| Crystal | Eg (eV) |
|---|---|
| HgCl₂ | 4.4 |
| Nb₃Cl₈ | 1.12 |
| Sr₂Cu(ClO)₂ | 2.0 |
| Cd₄P₂Cl₃ | 2.21 |